For FeC2(SN)2, E_g = 3.2 eV. E_g(Pb9Sb8S21) = 1.5 eV. The accepted value for the forbidden gap of LaSF is 2.8 eV. SrLaCuS3 is a semiconductor. Its forbidden gap is around 1.86 eV.